CaC6 has no gap: it is a metal. What is the gap of CaLa2Ti3O10? It is approximately 3.4 eV. Ca2Cu6P5 has no gap: it is a metal. The accepted value for the gap of calcium chloride is around 10.5 eV.